Values from experiment

compound & method & linear thermal expansion coefficient [10⁻⁶/K] \\
\hline
Al2TiO5 (Cmcm, pseudobrookite, (Cmcm setting, along c, 295 to 873 K) & experiment & 20.6 \\
Cr23C6 (Fm-3m, 293 to 1070 K) & experiment & 10.1 \\
Fe3O4 (Fd-3m, 295 K) & experiment & 6.87 \\
CaAl2SiO6 (C2/c, along a, 298 to 1473 K) & experiment & 8.82 \\
Ba(BO2)2 (R3c, powder, along c, 293 to 973 K) & experiment & 45 \\
Na2O2 (P-62m, powder, 295 to 673 K) & experiment & 29.9 \\
Zr2Co0.784Ni0.216 (I4/mcm, 303 to 573 K) & experiment & 12.3 \\
C4H4N6O5 (P21/c, along a, 303 to 473 K) & experiment & 33.1 \\
CrB2 (P6/mmm, in the basal plane, 300 to 1073 K) & experiment & 9.66 \\
V2GeC (P63/mmc, polycrystal, 298 to 1473 K) & experiment & 9.4 \\
TiC0.1N0.9 (Fm-3m, 298 to 1273 K) & experiment & 9.45 \\
Be2PN3 (Cmc21, powder, along a, 323 to 1173 K) & experiment & 7.6 \\
Li2Si2O5 (Ccc2, powder, 298 to 673 K) & experiment & 10 \\
Gd1.86Ca0.14Ti2O6.93 (Fd-3m, 96% dense, 303 to 423 K) & experiment & 9.8 \\
Sm (R-3m, in the basal plane, 295 K) & experiment & 9.6 \\
Sr0.97Ba0.03Al2Si2O8 (P21/c, monoclinic paracelsian-type, 300 K) & experiment & 5.67 \\